| Material | Band gap (eV) |
|---|---|
| ErPdSb | 0.28 |
| CsZnErTe3 | 2.12 |
| CsZnErSe3 | 2.63 |
| ErMn6Sn6 | 0 |